| Crystal | Forbidden gap (eV) |
|---|---|
| SrSiN2 | 4.2 |
| CuH3C4IN | 2.28 |
| BaSi2O2N2 | 6.6 |
| Ba2Si5N8 | 4.43 |
| Ga0.999Eu0.001N | 3.39 |
| niobium nitride | 0 |